Consider thorium(IV) phosphide (Th3P4), which has a band gap of about 0.43 eV.

The accepted value for the band gap of TlDyP2Se6 is 2.03 eV.

Potassium pentadecaphosphide possesses a band gap of approximately 1.8 eV.

EuFe2P2 is a metal, with no band gap.

Silicon diphosphide (SiP2) is a semiconductor with a band gap of approximately 2.0 eV.

Manganese phosphorus trisulfide (MnPS3) is known to have a band gap of 3.0 eV.

Cs5P5Se12 is characterized by a band gap of around 2.17 eV.

Consider cadmium tetraphosphide, which has a band gap of 1.0 eV.

It takes about 1.37 eV to lift an electron across the band gap of Na3InP2.

What is the band gap of trinickel phosphide (Ni3P)? It has none, as it is a metal.